PbGd2Te4's gap is 0.46 eV. GePb4Se5 is a narrow-gap material with a gap of about 0.35 eV. What is the gap of LaPb3? It has none, as it is a metal. The gap of Pb3Yb is 0 eV, as it is metallic. What is the gap of BaPb3? It has none, as it is a metal. For Sr2PbO4, the gap is 1.75 eV. Take the gap of PbSbO2Br to be approximately 2.67 eV. Sr1.3Pb0.7GeSe4 is a semiconductor whose gap is 1.65 eV. For PbCrO4, Eg = 2.3 eV. Pb0.97Sn0.03Se is a narrow-gap material. Its gap is about 0.24 eV.